Mg has a bandgap of 0 eV. It is a metal.

LiMgVO4 exhibits a bandgap of around 3.43 eV.

Mg3Sb2 is known to have a bandgap of 0.82 eV.

MgY2S4 exhibits a bandgap of around 2.38 eV.

The valence and conduction bands of CsMgCl3 are separated by 8.5 eV.

For MgCu2O3, the bandgap is 1.0 eV.